The band gap is 1.56 eV for TlSbS₂, 0 eV for UTl₃, 0 eV for PdTl₂, 1.88 eV for Tl₃Bi₃(PS₄)₄, 0.88 eV for Tl₂InGaTe₄, 0 eV for TlNi₂S₂, 1.63 eV for Tl₂Au₄S₃, 2.04 eV for Tl₆SI₄, 0 eV for TlMo₆S₈ and 0 eV for Zr₃Tl.